KCo2As2 is a metal, with no band gap.

Another example is AgAsS2, with a band gap of 2.08 eV.

The conduction band of RbEuAsS3 lies 2.0 eV above its valence band.

Take the band gap of GaP0.8As0.2 to be about 2.2 eV.

KHgAs possesses a band gap of approximately 0.14 eV.

RbEr2AsS7 is a semiconductor whose band gap is about 2.42 eV.